Sr2ZnTeO6 (Eg = 4.14 eV) is a wide-gap material. Consider Bi0.6Sb1.4Te3, which has a forbidden gap of 0.18 eV.